Experimental results

[experimental] NaCl (Fm-3m, with the zero-point energy taken out): cohesive energy = 3.34 eV per atom
[experimental] AlN (P63mc, with the zero-point energy taken out): cohesive energy = 5.85 eV per atom
[experimental] La2O3 (P-3m1, with the zero-point motion left in, extrapolated to 0 K, from enthalpies of formation and atomisation): cohesive energy = 7.03 eV per atom
[experimental] Fe (Im-3m, with the zero-point energy taken out): cohesive energy = 4.32 eV per atom
[experimental] GaP (F-43m, with the zero-point energy taken out): cohesive energy = 3.61 eV per atom
[experimental] MgO (Fm-3m, with the zero-point energy taken out): cohesive energy = 5.2 eV per atom
[experimental] Ge (Fd-3m, with the zero-point energy taken out): cohesive energy = 3.89 eV per atom